Mn(SbO2)2 is a semiconductor with a band gap of 2.65 eV. Ba3Sc1.5In0.5O5Cu2S2 (E_g = 2.8 eV) is a semiconductor.